CuRhO₂ (Eg = 1.9 eV) is a semiconductor.

Take the band gap of zirconium titanate (ZrTiO₄) to be 3.65 eV.

Pb2.2Sn0.8O4 has a band gap of 2.5 eV.

For SRO, the band gap is zero.

Eg(Zn₂Te₃O₈) = 3.75 eV.

For Hg₂Ta₂O₇, Eg = 1.8 eV.

Rb₂Cd(SeO₃)₂ is characterized by a band gap of approximately 4.75 eV.

With a band gap of around 2.18 eV, AgGaO₂ (β) is a semiconductor.

The conduction band of yttrium oxide sulfide lies around 4.7 eV above its valence band.

Sb₄Br₂O₅ (Eg = 3.4 eV) is a wide-gap material.